The valence and conduction bands of magnesium germanide (Mg₂Ge) are separated by about 0.54 eV. Na₂In₂GeS₆ is a wide-gap material. Its band gap is approximately 3.17 eV. Ga₄Pb₄GeS₁₂ possesses a band gap of 2.35 eV. Cr₃Ge is metallic, so its band gap is 0 eV. The accepted value for the band gap of SrIr₄In₂Ge₄ is 0.25 eV. Ag₂CdGeS₄ has a 2.32 eV band gap. The valence and conduction bands of Mn0.55Zn0.45GeN2 are separated by 2.6 eV. The band gap in BGGSe (BaGa₂GeSe₆) amounts to approximately 2.22 eV. GeRh is metallic, so its band gap is 0 eV. Cs₂CdGe₃Se₈ is characterized by a band gap of 2.49 eV.